Lanthanum(III) selenide (La₂Se₃)'s forbidden gap is 2.3 eV. The accepted value for the forbidden gap of La₂CaB₁₀O₁₉ is about 8.3 eV. La₃Ru₈B₆ has no forbidden gap: it is a metal. For lanthanum tristannide, the forbidden gap is zero.